Experimental results

compound & method & unit cell \\
\hline
Ag0.2Au0.1Te0.7 (Pm-3m) & experiment & a = 3.04 Å \\
Nb2GeC (P63/mmc, powder, 293 K) & experiment & a = 3.232 Å, c = 12.591 Å \\
SbH12C5S2Br3 (Pna21, 150 K) & experiment & a = 14.105 Å, b = 9.446 Å, c = 9.781 Å, 14.16 Å³ per atom \\
C4H9NO6SeV (P-1, 100 K) & experiment & 10.36 Å³ per atom \\
Mg1.81Fe0.19SiO4 (Pnma, olivine, orthorhombic, 300 K) & experiment & a = 5.994 Å, b = 10.226 Å, c = 4.764 Å \\
CoNiO2 (Fm-3m) & experiment & a = 4.22 Å \\
TlTmSe2 (R-3m, powder) & experiment & c = 23.148 Å \\
Rb3BAs2 (C2/c) & experiment & 34.62 Å³ per atom \\
Zn2Mo3O8 (P63mc, powder) & experiment & a = 5.776 Å \\
Ni0.81Nb0.19 (P63/mmc) & experiment & a = 2.581 Å, c = 4.22 Å \\
Rb2PtS2 (Immm) & experiment & a = 3.64 Å, b = 7.33 Å, c = 9.87 Å, 26.33 Å³ per atom \\
C6H2I2OS2 (P-1, 300 K) & experiment & 17.76 Å³ per atom \\
Na2ZnSe2 (Ibam, powder, 300 K) & experiment & b = 11.683 Å \\
PH6NO2 (Cmme, 173 K) & experiment & a = 7.498 Å, b = 11.519 Å, c = 3.961 Å, 8.55 Å³ per atom \\
CuClF10 (P21/c) & experiment & 14.78 Å³ per atom \\
Tb3In5S12 (P21/m) & experiment & 22.64 Å³ per atom \\
Ca0.9988Sr0.0012CO3 (Pnma) & experiment & a = 5.742 Å \\
NiH2C2N4 (Pnnm, 293 K) & experiment & a = 6.457 Å, b = 8.768 Å, c = 3.23 Å, 10.16 Å³ per atom \\
Hg3Te2Br2 (I213) & experiment & a = 9.53 Å \\
AsSe (P21/c) & experiment & a = 6.73 Å \\
V0.9CoSb (F-43m, 97.56% dense) & experiment & a = 5.771 Å \\
SrHfS3 (Pnma) & experiment & a = 7.05 Å, b = 9.72 Å, c = 6.72 Å \\
CoN (F-43m, film, 100 nm) & experiment & a = 4.32 Å \\
AlH12N3F6 (Aea2) & experiment & a = 8.94 Å, b = 8.94 Å, c = 8.94 Å, 8.12 Å³ per atom \\
MnO (Fm-3m, polycrystal) & experiment & a = 4.443 Å \\
Cu0.1Zn0.9Cr2S4 (Fd-3m) & experiment & a = 9.976 Å \\
C3H7O2NS (P212121, 30 K) & experiment & a = 5.416 Å, b = 8.143 Å, c = 11.937 Å, 9.40 Å³ per atom \\
AlB6H6C2Cl6 (P21/c, 100 K) & experiment & 15.47 Å³ per atom \\
BaZrO3 (Pm-3m, powder, cubic perovskite, 300 K) & experiment & a = 4.192 Å \\
Er3Al5O12 (Ia-3d, 102 K) & experiment & a = 11.971 Å, 10.72 Å³ per atom \\
Tl(CuS)2 (I4/mmm) & experiment & a = 3.777 Å, c = 13.379 Å \\
YFe3.08Al8.92 (I4/mmm) & experiment & a = 8.823 Å, c = 5.063 Å \\